The bandgap of LaPtSi is 0 eV, as it is metallic. For trivanadium silicide (V3Si), the bandgap is zero. Titanium disilicide (TiSi2) is a metallic conductor, and has no bandgap. The bandgap of nickel monosilicide (NiSi) is 0 eV, as it is metallic. What is the bandgap of lutetium monosilicate? It is 6.6 eV. The valence and conduction bands of Si2Sb2Te5 are separated by 0.62 eV. Na8Si46 has no bandgap: it is a metal. The bandgap of calcium disilicide is 0 eV, as it is metallic. LuPd2Si2 has no bandgap: it is a metal. OsSiZr is a metal (E_g = 0 eV).